Reported measurements

BaSi2H6O8 (P21/c) | measured | unit cell 10.3 Å³ per atom
Cu2ZnSnS4 (I-4, powder) | measured | unit cell a = 5.43 Å